Some typical values of the band gap are 2.3 eV for Rb6(PS5)(P2S10), 0 eV for PRhTa, 0.43 eV for Th3P4 and 0.8 eV for RuPAs.